Na3C3N3O3 has a 5.06 eV forbidden gap.

Lutetium nickel borocarbide has a forbidden gap of 0 eV. It is a metal.

SrC6 is a metallic conductor, and has no forbidden gap.

B4.3C's forbidden gap is about 2.09 eV.

Scandium monocarbide has a forbidden gap of 0 eV. It is a metal.

The forbidden gap in Ni(CN)2 amounts to 2.0 eV.